Laboratory data

FeNi (Fm-3m) was studied experimentally, and its elastic constant C11 equals 212 GPa.